Experiments find that Pr2Pd2Pb (P4/mbm) has a unit cell of a = 7.878 Å, c = 3.836 Å, 23.81 Å³ per atom. Experiments find that C4H3FeO4P (Cc, 123 K) has a unit cell of a = 11.736 Å, b = 6.925 Å, c = 9.335 Å. Experiments find that SrDy2Al2O7 (I4/mmm) has a unit cell of a = 3.705 Å, c = 19.565 Å. Experiments find that ZnS (P63mc) has a unit cell of a = 3.823 Å, c = 12.52 Å, 19.81 Å³ per atom. Experiments find that Lu2RuIn (P4/mmm, polycrystal) has a unit cell of a = 3.422 Å, c = 7.411 Å. Experiment gives C5H5O2 (P21/c, 100 K) a unit cell of 9.22 Å³ per atom. Experiment gives Ga2Cu3Se6O18 (P21/c, 293 K) a unit cell of 13.08 Å³ per atom. Experiments find that Ba5Ru2Cl2O9 (Pnma) has a unit cell of a = 15.31 Å, b = 5.945 Å, c = 14.197 Å, 17.95 Å³ per atom. Experiment gives GaSe (P63/mmc) a unit cell of a = 3.75 Å, c = 15.92 Å, 24.24 Å³ per atom. Experiment gives TiPbO3 (P4mm, 295 K) a unit cell of a = 3.904 Å, c = 4.157 Å. Experiment gives C3H9O5N (P212121, 150 K) a unit cell of a = 4.862 Å, b = 9.119 Å, c = 13.271 Å, 8.17 Å³ per atom. Experiment gives LaFe4P12 (Im-3, powder) a unit cell of a = 7.831 Å. Experiments find that La2VFeO6 (Pnma) has a unit cell of a = 5.561 Å, b = 7.852 Å, c = 5.553 Å. Experiments find that Zr0.052Pt0.948 (Fm-3m) has a unit cell of a = 3.94 Å. Experiment gives EuSb2O4Cl (P4/ncc) a unit cell of a = 7.836 Å. Experiments find that LaAlGe (I41md, body-centred tetragonal, LaPtSi type) has a unit cell of c = 14.82 Å. Experiment gives AgH6C6NO2 (P21/c, 150 K) a unit cell of 10.20 Å³ per atom. Experiment gives MgAl8O13 (Fd-3m) a unit cell of a = 7.971 Å. Experiment gives SiS2 (Ibam) a unit cell of b = 9.545 Å. Experiment gives CsTmP4H12O18 (C2/c) a unit cell of 11.15 Å³ per atom. Experiments find that C5O5N6 (P212121, 293 K) has a unit cell of a = 7.853 Å, b = 8.791 Å, c = 12.229 Å, 13.19 Å³ per atom. Experiments find that VFe(PbO3)2 (P4mm) has a unit cell of a = 3.803 Å, c = 4.51 Å. Experiments find that Cu3Sb0.92Al0.08Se4 (I-42m, 97.8% dense) has a unit cell of a = 5.653 Å, c = 11.251 Å. Experiment gives C2H8O5N (P-1, 150 K) a unit cell of 8.25 Å³ per atom. Experiments find that Dy5(GeSb)2 (Cmce) has a unit cell of a = 14.937 Å, b = 7.879 Å, c = 7.862 Å. Experiment gives C10H8NO4 (P-1, 295 K) a unit cell of 10.12 Å³ per atom. Experiment gives H6C5N3Cl (P21/c, 293 K) a unit cell of 10.27 Å³ per atom. Experiment gives Ag0.068Pd0.932 (Fm-3m, 196 nm) a unit cell of a = 3.906 Å. Experiment gives LiPr2IrO6 (P21/c) a unit cell of 12.08 Å³ per atom. Experiment gives Cs2MgH4 (I4/mmm, powder) a unit cell of a = 4.326 Å, c = 14.76 Å. Experiments find that C7H5NO (P-1, 174 K) has a unit cell of 10.98 Å³ per atom. Experiments find that Ce2(WO4)3 (C2/c, polycrystal, 93% dense) has a unit cell of a = 7.83 Å, b = 11.741 Å, c = 11.604 Å.